Values from experiment

Experiments find that TaN (P-6m2, along a, the total, of which electrons carry little, at room temperature, by time-domain thermoreflectance, on a single crystal) has a thermal conductivity of 1100 W/(m K).
Experiment gives EuMg2Sb2 (P-3m1, polycrystal, subtracted, 304 K) a thermal conductivity of 3.7 W/(m K).
Experiment gives La2Zr2O7 (Fd-3m, polycrystal, 98.75% dense, 295 K) a thermal conductivity of 2.4 W/(m K).
Experiments find that BiVO4 (C2/c, polycrystal, 96% dense, 295 K) has a thermal conductivity of 1.7 W/(m K).
Experiment gives Sc2SiO5 (C2/c, polycrystal, 295 K) a thermal conductivity of 2.4 W/(m K).
Experiment gives Re3Se4Cl (P-1, along c, 300 K) a thermal conductivity of 1.2 W/(m K).
Experiment gives InN (P63mc, 295 K) a thermal conductivity of 120 W/(m K).
Experiment gives Pb0.8Sn0.2Te0.8Se0.2 (Fm-3m, subtracted, 295 K) a thermal conductivity of 0.68 W/(m K).
Experiments find that In0.24Ga0.76N (P63mc, 145 nm, along c, 295 K) has a thermal conductivity of 5.5 W/(m K).
Experiments find that Si3NiP4 (I-42m, polycrystal, 300 K) has a thermal conductivity of 10 W/(m K).
Experiment gives Ca5In2Sb6 (Pbam, polycrystal, subtracted, 320 K) a thermal conductivity of 1.1 W/(m K).
Experiment gives Yb2Si2O7 (C2/m, polycrystal, 295 K) a thermal conductivity of 5.5 W/(m K).
Experiment gives Pb0.9Sn0.1Se0.9Te0.1 (Fm-3m, subtracted, 295 K) a thermal conductivity of 0.95 W/(m K).
Experiment gives EuPO4 (P21/c, polycrystal, 298 K) a thermal conductivity of 3 W/(m K).
Experiment gives TlSe (I4/mcm, 300 K) a thermal conductivity of 0.5 W/(m K).
Experiment gives Bi2TeI (C2/m, polycrystal, in the basal plane, subtracted, 300 K) a thermal conductivity of 0.8 W/(m K).